The energy gap is 0 eV for trinickel boride (Ni3B), 0 eV for nickel antimony sulfide, 0 eV for lanthanum pentanickel (LaNi5), 2.2 eV for NiMoO4 (C2/m), 1.7 eV for Ni2Mo3O8 and 0 eV for RbNi2Se2.